The accepted value for the band gap of CaMnO3 is 1.55 eV.

MnSi has a band gap of 0 eV. It is a metal.